Bandgap
- lead oxymolybdate: 4.25 eV
- lithium cesium molybdate (CsLiMoO4): 4.2 eV
- Mo3Ru: 0 eV
- Y2Mo4O15: 3.5 eV
- vanadyl molybdate: 1.6 eV
- Na2Te3Mo3O16: 2.95 eV